Take the band gap of Ba₂Cr₄GeSe₁₀ to be approximately 0.64 eV.

Rb₄GeP₄Se₁₂ ($E_g$ = 2.0 eV) is a semiconductor.

Another example is Cu2ZnSn0.1Ge0.9S4, with a band gap of 2.2 eV.

Cu₂SrGeS₄ is a semiconductor with a band gap of 2.8 eV.

For Ge₅La, the band gap is zero.

The band gap in Eu₃Ag₂Ge₂Se₈ amounts to 2.0 eV.

The accepted value for the band gap of Cu2CdGeS1.6Se2.4 is about 1.61 eV.

The band gap is 3.16 eV in cobalt orthogermanate (Co₂GeO₄), against 2.49 eV in Cs₂CdGe₃Se₈.

Cadmium germanium arsenide's band gap is about 0.53 eV.